Some typical values of the bandgap are 2.59 eV for Ti0.875V0.125O2, 0.1 eV for Hf0.3Ti0.7Se2, 3.54 eV for potassium tetratitanate and 0 eV for titanium monoarsenide (TiAs).